Mo3P is a metal, with no bandgap.

Take the bandgap of KSrPS4 to be 3.92 eV.